The forbidden gap is 2.1 eV for GaAs0.4P0.6, 3.3 eV for B6P, 2.3 eV for Al1.04In0.96P2, 3.0 eV for MnPS3, 2.0 eV for BP and 0.7 eV for In3As1.989P1.011.